For Sm₂Mn₃Sb₄S₁₂, Eg = 1.5 eV.

How wide is the band gap in Cu0.59Ga0.575Ge0.42S2? It's around 2.41 eV.